V₃Ni is a metallic conductor, and has no band gap.

Another example is GdV₂BiO₈, with a band gap of about 2.6 eV.

Ga₅V₂ is a metallic conductor, and has no band gap.

VAl(TeO₄)₂ has a 2.9 eV band gap.

UPdSn is a metallic conductor, and has no band gap.

U is metallic, so its band gap is 0 eV.